PtTa is a metal (Eg = 0 eV).

Li2PtO3 possesses a band gap of 2.3 eV.

It takes 0.1 eV to lift an electron across the band gap of PtSb2.

LaPt3Si is a metal (Eg = 0 eV).

ScPt2 is a metal, with no band gap.

SrPt2As2 is a metal (Eg = 0 eV).

For MnPt, the band gap is zero.

PtFe is a metal (Eg = 0 eV).

For Pt2Y, the band gap is zero.

The band gap of SmPt2Si2 is 0 eV, as it is metallic.